The band gap of Al0.9In1.1Se3 is approximately 2.3 eV. Ga0.6In0.4Sb is a narrow-gap material with a band gap of 0.4 eV.